Rb1.54Cu0.77Ti7.23O16
Band gap: 2.35 eV

Rb0.25WO3
Band gap: 0 eV